Some typical values of the band-gap energy are 0 eV for Ge5Ir3Y2, 2.5 eV for GeSe2, 4.1 eV for Bi4Ge3O12, 3.4 eV for GeS2, 3.05 eV for Zn0.9Ge0.9Ga0.2N2, 0.79 eV for Mg2Ge0.2Si0.8, 3.18 eV for Li2Mg2Ge2S6, 0 eV for SrGe3, 2.2 eV for ZnGeP2 and 5.27 eV for Ge(SeO3)2.